Reported measurements

MgO (Fm-3m, nanostructure, 300 K): Room-temperature saturation magnetization of as-prepared MgO nanoparticles with 2% of the Mg replaced by Al, up from 0.009 emu/g undoped; a weak ferromagnetism that the authors attribute mainly to oxygen vacancies by measurement -> value 0.023 emu/g
Mn2Sn (P63/mmc, polycrystal, 77 K): Net specific magnetization of Mn-deficient Ni2In-type Mn1.68Sn (presumed ferrimagnetic) at 77 K in 0.86 T, not extrapolated to saturation by measurement -> value 53.1 emu/g